Bi2Te1.5S1.5
Band gap: 0.2 eV

caesium bismuth bromide
Band gap: 2.54 eV

GdPdBi
Band gap: 0.08 eV

Bi₆Fe₂Ti₃O₁₈
Band gap: 2.5 eV

Cs3Bi1.34Sb0.66Br9
Band gap: 2.49 eV

Bi₁₂GeO₂₀
Band gap: 3.25 eV

Eu(MgBi)₂
Band gap: 0.3 eV

Bi₂Fe₄O₉
Band gap: 2.1 eV

Bi1.5Sb0.5Te1.7Se1.3
Band gap: 0.24 eV

CaBi₂
Band gap: 0 eV